Reported measurements

Ho2Pd1.3Ge2.7 (P6/mmm, 295 K) by measurement -> unit cell a = 4.238 Å, c = 3.841 Å
NaHS (R-3m, powder) by measurement -> unit cell a = 4.473 Å, c = 9.142 Å
H2S (P42) by measurement -> unit cell a = 13.47 Å, c = 4.101 Å, 15.50 Å³ per atom
C10H6Cl2CuI4N2 (C2/c, 293 K) by measurement -> unit cell a = 8.767 Å, b = 13.225 Å, c = 14.794 Å
GdNi0.72Bi1.91 (P4/nmm, 295 K) by measurement -> unit cell a = 4.49 Å, c = 9.37 Å
FeNiPt2 (P4/mmm) by measurement -> unit cell c = 3.64 Å
Nb22O54 (P2/m, monoclinic shear structure of 3x3 and 4x3 blocks, 200 K) by measurement -> unit cell a = 15.749 Å, b = 3.824 Å, c = 17.852 Å
SeO2 (P42/mbc, 139 K) by measurement -> unit cell a = 8.322 Å, c = 5.054 Å, 14.58 Å³ per atom
HfZr(NiSn)2 (F-43m) by measurement -> unit cell a = 6.101 Å
ScGaNi2 (Fm-3m) by measurement -> unit cell a = 6.025 Å, 13.67 Å³ per atom
Li2GaAu (F-43m) by measurement -> unit cell a = 6.188 Å, 14.81 Å³ per atom
UP2H6C2O12 (P-1, 296 K) by measurement -> unit cell 12.43 Å³ per atom